Experimental results

compound	value (measured) [1]
BaSO4 (Pnma, powder, barite-type orthorhombic): B0', earlier experiment in He medium	4.9
Si (Ia-3): Poisson's ratio of silicon in the hexagonal-diamond (lonsdaleite-type) phase, polycrystalline. The value is the ratio of the hexagonal phase itself, not a difference from BC8 (Ia-3) silicon	0.22
WB3 (P63/mmc): Site preference of W vacancies in W-deficient WB3 (refined as W0.86B3): fraction of the W 2b sites (0,0,1/4) that are occupied (1 = no vacancies), while the W 2c sites (1/3,2/3,1/4) are full, so the vacancies sit at random on 2b. From X-ray diffraction, which is insensitive to any boron in the vacated sites	0.725
Pt (Fm-3m): Nearest-neighbour Warren-Cowley short-range order parameter of the fcc Pt-Pd solid solution with 49 at.% Pd, annealed at 873 K; zero is a random alloy and negative means unlike Pt-Pd neighbours are preferred (ordering tendency)	-0.1